Some typical values of the band gap are 2.04 eV for Ga0.4In1.6Se3, 2.38 eV for Zn0.51Mn0.49Ga2Se4, 2.24 eV for Cs3AuP2Se8 and 0.27 eV for Bi2Se3.